For Pd4Se, the forbidden gap is zero. AgCd2GaSe4 possesses a forbidden gap of 1.7 eV. Cu2CdGeS2.4Se1.6 has a forbidden gap of 1.75 eV. The valence and conduction bands of BaZnGeSe4 are separated by 2.46 eV.